Gap
- Sr2Sb2Se3O2: 1.72 eV
- Ta2Si: 0 eV